TaGe0.5Si1.5 has no band gap: it is a metal. Ba₂YTaO₆ has a band gap of 4.6 eV. TaFe₂ is a metal, with no band gap. Ta₂Si is a metallic conductor, and has no band gap.